Experimental results

| composition | band gap [eV], measured |
|---|---|
| CsAuBr3 (I4/mmm, optical measurement) | 1.6 |
| Sr2CaWO6 (P21/c, powder, double perovskite, optical gap quoted from earlier work) | 3.51 |
| NaSnP (P63mc, powder, diffuse reflectance) | 0.95 |
| BeO (P63mc, wurtzite) | 10.6 |
| Cu0.11Li0.89GaO2 (Pna21) | 3.0 |
| La1.03Ti0.97O2.28N0.66 (Imma, film, orthorhombic perovskite, UV-Vis transmittance) | 2.3 |
| ZnO (P63mc, film, diffuse reflectance) | 3.18 |
| Ag2SrGeS4 (I-42m, powder, tetragonal Ag2BaGeS4 type, diffuse reflectance) | 1.73 |
| SiC (F-43m, 2 K) | 2.42 |
| MgAl2S4 (Pnma, optical energy gap, 300 K) | 4.14 |
| Zn(CuI2)2 (I-42m, film, optical absorption) | 3.1 |
| TiS3 (P21/m, nanostructure, UV-Vis-NIR absorption) | 1.02 |
| SbSBr (Pnma) | 2.22 |
| Cs2TeI6 (Fm-3m, powder, UV-vis absorption, 300 K) | 1.5 |
| LaFS0.51Se0.49 (P4/nmm, diffuse reflectance) | 2.35 |
| CdS (P63mc, nanostructure, hexagonal wurtzite, UV-Vis diffuse reflectance) | 2.36 |
| Sr3V2O8 (R-3m, powder, UV-visible diffuse reflectance, 295 K) | 3.45 |
| FeAs2 (Pnnm, marcasite, electrical resistivity) | 0.2 |
| Tl3Bi3(PS4)4 (P21/c, powder, diffuse reflectance, 295 K) | 1.88 |
| Zn0.76Ga0.24N0.24O0.76 (P63mc, diffuse reflectance) | 2.83 |
| Al4SiC4 (P63mc, hexagonal wurtzite-type Al4SiC4, phase modulated spectroscopic ellipsometry) | 2.5 |
| NiP2 (C2/c, optical absorption edge at room temperature) | 0.73 |
| Cu2FeSnS4 (I-42m, powder, tetragonal stannite, UV-Vis-NIR absorption) | 1.32 |
| Cu1.95Zn1.00Ge0.37Si0.64Se4 (Pmn21, diffuse reflectance, 295 K) | 1.78 |